BaPrCuS3 is a semiconductor with an energy gap of approximately 2.1 eV. Consider PrO2, which has an energy gap of about 2.0 eV. For PrPt3Si, the energy gap is zero. For PrZnAsO, the energy gap is about 1.9 eV.